Aluminium sulfide (Al₂S₃)'s bandgap is 4.1 eV. For purple plague (AuAl₂), the bandgap is zero. Trinickel aluminide is a metallic conductor, and has no bandgap. The bandgap in gadolinium orthoaluminate amounts to approximately 7.08 eV. PdAuScAl has no bandgap: it is a metal. The accepted value for the bandgap of Al0.44In0.56P is about 2.33 eV. For aluminum telluride, the bandgap is about 2.5 eV. Au₅Al₂ has a bandgap of 0 eV. It is a metal. Ti₂AlC is a metal (E_g = 0 eV). For Al₂(FeSi)₃, the bandgap is 0.18 eV.